Bandgap
- ThTl₃: 0 eV
- ThSeO: 1.65 eV
- KThCuS₃: 2.95 eV
- Pt₅Th: 0 eV
- ThP: 0 eV
- ThNi₅: 0 eV